The band gap is 0 eV for LaPd₃, 1.6 eV for cesium hexabromopalladate (Cs₂PdBr₆), 0 eV for CaPd₂Ge₂, 0 eV for LuPd₂Si₂, 0 eV for PdRhO₂ and 0 eV for P₃Pd₇.